What is the bandgap of CuSeO3? It is around 3.9 eV. Gd2CuO4 has a bandgap of approximately 1.41 eV. UAgCu4 has no bandgap: it is a metal. For CuZr2, the bandgap is zero. It takes approximately 1.7 eV to lift an electron across the bandgap of RbHfCuS3. Another example is Cu2CdGeS2.4Se1.6, with a bandgap of 1.75 eV.